Table 7. Band-gap energy of some solids
Material	$E_g$ (eV)
LaN₅Si₃	4.5
Si₂Al₄O₄N₄	5.0
Zn0.76Ga0.24N0.24O0.76	2.83
gallium mononitride (GaN)	3.4
C₁₆H₂₂Br₆F₂N₂Sn	2.58
Cd₂NF	2.48
NiC₂(SN)₂	2.5
lithium gallium nitride	4.15
lithium nitride	2.2
Li₃CaMnN₃	1.19